Na2BaSnS4
Band gap: 3.27 eV

Eu3S4
Band gap: 1.7 eV

CsBa2GeS4Cl
Band gap: 3.33 eV

KBi3S5
Band gap: 1.26 eV

BaHf0.331Zr0.669S3
Band gap: 1.88 eV

Hg3Bi2S2Cl8
Band gap: 3.26 eV